Cs2NaY0.997Ce0.003Br6 and Xe have energy gaps of 6.16 and 9.3 eV, respectively. NiWO₄ has an energy gap of around 2.97 eV. Another example is CsAl0.33W1.67O6, with an energy gap of about 3.5 eV. It takes 2.3 eV to lift an electron across the energy gap of CuWO₄. LaWN₃ and Ba₂CaWO₆ have energy gaps of 1.2 and 3.6 eV, respectively. The energy gap of CsMg0.25W1.75O6 is 3.5 eV. The valence and conduction bands of Ba0.75Sr1.25ZnWO6 are separated by 3.58 eV. Sr₂CaWO₆ is a wide-gap material whose energy gap is 3.6 eV.